Table 2. Band gap of some solids
Material	Eg (eV)
SrCdSnS₄	2.05
Sr₂Sb₂Se₃O₂	1.72
strontium gallate	4.7
Sr(ZnGe)₂	0
SrSiN₂	4.2
strontium hafnium oxide	6.1
Li₂SrSiS₄	3.94
Sr₃SiO	0.84
Cu₂SrGeS₄	2.8
SrAuSi₃	0